The conduction band of CuIn3Se5 lies 1.21 eV above its valence band. ThSeO's bandgap is 1.65 eV. For Zn0.25Mn0.75Ga2Se4, $E_g$ = 2.52 eV. What is the bandgap of Nb3Se4? It has none, as it is a metal. For Ba2AsSbSe5, $E_g$ = 1.43 eV. The conduction band of PdSe2 lies 0.4 eV above its valence band. Ge2SeS is characterized by a bandgap of 1.28 eV. RbTb2CuSe4's bandgap is 1.62 eV. SnS1.76Se0.24 has a wider bandgap (1.95 eV) than RhSeCl (1.4 eV).